Researchers measured WSe2 (P63/mmc, monolayer, monolayer 1H (trigonal prismatic), scanning tunnelling spectroscopy, 5 K) and found that its band gap is 1.9 eV.